NaInS2 is a semiconductor. Its band gap is 2.3 eV. Sodium nitrite (NaNO2) (E_g = 3.14 eV) is a wide-gap material. The accepted value for the band gap of Ca5Sb2(NH)2 is around 1.88 eV. The band gap in MnC2(SN)2 amounts to 4.2 eV. For cerium mononitride (CeN), the band gap is zero. Zinc germanium dinitride exhibits a band gap of about 3.3 eV.